CsCu5Se3
Bandgap: 1.4 eV

CsI3
Bandgap: 1.79 eV